Band gap
- Ag2PbGeS4: 1.68 eV
- CsBaAsS4: 2.91 eV
- K2Zn3S4: 3.7 eV
- BaCu2S2: 2.3 eV